Table 9. Gap of some solids
Material	Eg (eV)
LaZnPO	1.5
Cd0.908Zn0.092Te	1.56
KZn2BO3Br2	5.93
CsZnAgS2	2.12
ZnCd3O4	2.8
K2Zn3Se4	3.0